| Material | Band gap (eV) |
|---|---|
| Zr3Au | 0 |
| Zr3Al | 0 |